Band gap
- OsV₃: 0 eV
- Cr₃Os: 0 eV
- ThOs₃B₂: 0 eV
- Cd₂Os₂O₇: 0.08 eV
- OsS₂: 2.0 eV
- OsP₄: 0.4 eV